praseodymium
Bandgap: 0 eV

Pr₃IrO₇
Bandgap: 0.5 eV

PrO₂
Bandgap: 2.0 eV

PrRu₄As₁₂
Bandgap: 0 eV

praseodymium orthovanadate
Bandgap: 3.06 eV

praseodymium ruthenate
Bandgap: 0.25 eV

NpPt₃
Bandgap: 0 eV

rubidium hexaiodoplatinate(IV)
Bandgap: 1.33 eV

V₃Pt
Bandgap: 0 eV

CaPtAs
Bandgap: 0 eV